| Material | Bandgap (eV) |
|---|---|
| Ba3GeS5 | 3.0 |
| nickel disulfide (NiS2) | 0.27 |
| Ce2SiS5 | 2.34 |
| RuS1.95 | 1.36 |
| titanium trisulfide (TiS3) | 1.07 |
| thallium monosulfide | 0.9 |